In the laboratory, Nb4As3 (Cmcm) shows a unit cell of a = 3.516 Å, b = 14.661 Å, c = 18.83 Å, 17.33 Å³ per atom.